formula & method & unit cell \\
\hline
Li4NCl (R-3m, powder) & experiment & a = 3.661 Å, c = 19.743 Å \\
C5H8O4N4 (Cc, 293 K) & experiment & 9.56 Å³ per atom \\
SrMo2Se2O11 (P-1, 200 K) & experiment & 14.75 Å³ per atom \\
SbAs3S4F6 (Pbcm) & experiment & a = 5.99 Å, b = 20.453 Å, c = 9.609 Å, 21.02 Å³ per atom \\